Band gap
- RhAsSb: 0.4 eV
- KSbP2S6: 2.9 eV
- Na3Sb: 1.1 eV
- EuZn2Sb2: 0.45 eV
- NaSbTe2: 0.47 eV
- Na(FeSb3)4: 0 eV
- AuSb2: 0 eV
- Cs3Sb2I9: 2.04 eV
- TlSbP2Se6: 1.68 eV
- USbTe: 0 eV